The bandgap is 0.84 eV for CdO, 1.45 eV for Cu2CdGeS0.8Se3.2, 3.83 eV for C2H8CdI2N4S2, 1.74 eV for Cd2P3I, 2.2 eV for AgCdAsS3, 6.4 eV for CdCl2, 2.81 eV for Rb2Au2Cd2S4, 2.26 eV for K2Cd3Te4, 2.8 eV for CdTiO3 and 2.47 eV for CsCdSmSe3.